For Rh₂Sr, the band gap is zero.

SrFe₂P₂ is a metallic conductor, and has no band gap.

Distrontium divanadate (Sr₂V₂O₇) is a semiconductor whose band gap is 2.97 eV.

Sr2Ti0.6Mn0.4O4 (Eg = 1.8 eV) is a semiconductor.